The gap is 1.5 eV for CaCuO2, 2.32 eV for Ca2SnS4, 3.93 eV for ScCuCa0.05O2, 0 eV for CaMnBi2, 3.2 eV for CaMg2N2, 6.05 eV for Na2Ca2(CO3)3, 2.01 eV for Ca5As2(NH)2, 0 eV for CaPtIn2, 0 eV for CaFe4Sb12 and 5.5 eV for Ca2Ge7O16.